Ag2PbGeS4
Bandgap: 1.68 eV

CsPb2Cl3.57Br1.43
Bandgap: 4.1 eV

PbBi4Te7
Bandgap: 0.2 eV

Cs4PbI6
Bandgap: 3.38 eV

AuPb2
Bandgap: 0 eV

Tl4PbTe3
Bandgap: 0.19 eV